Band-gap energy
- Ga0.6In0.4As: 0.9 eV
- ZnGaTe2: 1.2 eV
- CdGa2S2Se2: 2.67 eV
- BaCu3GaS4: 2.2 eV
- Ga2GeSnSe6: 1.98 eV
- TlGaS2: 2.45 eV
- LiGaSiS4: 4.11 eV
- Ga0.4In1.6Se3: 2.04 eV
- GaN: 3.4 eV
- InGaZnO4: 3.5 eV